Band gap
- Li2Co(WO4)2: 2.96 eV
- lithium thioindate (LiInS2): 3.57 eV
- Li5AlSe4: 3.65 eV
- lithium chloride (LiCl): 9.4 eV
- trilithium phosphate: 8.0 eV
- Cu0.11Li0.89GaO2: 3.0 eV
- Lu2Fe3Si5: 0 eV
- Lu2SO2: 4.48 eV
- LuAl3: 0 eV
- LuRh2: 0 eV